NiNb3S6 is a metal (Eg = 0 eV). La3Ni4P4O2 is metallic, so its gap is 0 eV. TlNi2S2 has no gap: it is a metal. What is the gap of dinickel silicide? It has none, as it is a metal. Ni3Sn2S2 is metallic, so its gap is 0 eV. Sr2Ni0.4Zn0.6TeO6 has a 3.86 eV gap.